ZrN (Fm-3m, film, 295 K): Minimum of the room-temperature cross-plane thermal conductivity against period in (001)-oriented (not (110)) ZrN/ScN multilayers, reached at a period of about 6 nm; about 2.7 times lower than the mean lattice conductivity of ZrN and ScN films | experimental | value 5.25 W/(m K)
Sr2TiO4 (I4/mmm, film, 200 nm, along c, 295 K): Room-temperature thermal conductivity along c of epitaxial (001) Sr2TiO4 films on LSAT, with a compressive biaxial in-plane misfit of about 0.4%; the films span 2.8 to 3, probably lowered by planar faults, and no unstrained sample was measured | experimental | value 2.9 W/(m K)
SiC (P63mc, 6-layer polytype, along c, 300 K): Thermal conductivity along the c axis at 300 K of the 6H polytype of SiC (P63mc), lower than the 345 W/(m K) of the 4H polytype in the same study | experimental | value 320 W/(m K)
NaCl (Pm-3m, polycrystal, 295 K): thermal conductivity of the high-pressure CsCl-type phase at 66 GPa and room temperature, against 16 W/(m K) at 35 GPa | experimental | value 33 W/(m K)
BAs (F-43m, 295 K): Approximate thermal conductivity at 14 GPa at one spot of a defect-rich BAs crystal, down from a peak of 600 W/(m K) at 12 GPa (150 W/(m K) at ambient pressure); the authors attribute the non-monotonic trend mainly to defects | experimental | value 400 W/(m K)
CdSe (P63mc, nanostructure, 300 K): Thermal conductivity at 300 K of CdSe in the zinc blende phase instead of wurtzite: single-crystal nanowire 41 nm in diameter, along <110>, contact resistance removed, lowered by boundary scattering (bulk wurtzite is quoted as 9 W/(m K)) | experimental | value 10.6 W/(m K)